Measured properties

| composition | unit cell, measured |
|---|---|
| Mg0.92Cu0.08Al2O4 (Fd-3m, cubic spinel, 300 K) | a = 8.09 Å |
| YbGa3Cu (C2/m, 296 K) | 18.9 Å³ per atom |
| YbMg2Bi2 (P-3m1, 200 K) | a = 4.73 Å, c = 7.65 Å |
| BaCu2SnS4 (P3221, 296 K) | c = 15.79 Å |